Band gap
- Ba₃Sc₂Ag₂Se₂O₅: 2.58 eV
- LiNb0.11Ta0.89O3: 4.01 eV
- PrZnAsO: 1.9 eV
- LiInO₂: 4.0 eV
- Sr₂CuO₃: 1.5 eV
- CdLa₂O₂Se₂: 3.3 eV
- Ba₂GdSbO₆: 4.46 eV
- DyOBr: 5.41 eV
- SrIn₂O₄: 3.6 eV
- Zn₂InGaO₅: 3.23 eV